Forbidden gap
- IrV2: 0 eV
- Rb2LiVO4: 3.8 eV